For Cs2HgSe2(H2O)2, the band gap is around 2.4 eV.

For GdBrH2, Eg = 2.66 eV.

With a band gap of 3.2 eV, Cu2PHO5 is a wide-gap material.

Going from C26H16 to C8H6Cl2N2, the band gap rises from 1.4 eV to 3.8 eV.

What is the band gap of C10H8? It is approximately 5.0 eV.